Another example is Y4Si3S12, with a bandgap of approximately 2.5 eV. LaSi5 is a metal (E_g = 0 eV). CeSi is a metallic conductor, and has no bandgap. Eu2SiO4 is characterized by a bandgap of 2.5 eV. Cr5Si3 is a metal, with no bandgap. Al2(FeSi)3 is a narrow-gap material. Its bandgap is 0.18 eV.